Some typical values of the energy gap are 3.5 eV for nickel(II) bromide, 1.9 eV for CsSn0.66Ge0.34Br3, 1.75 eV for BiOBr0.125I0.875 and 2.88 eV for CsPbBrCl2.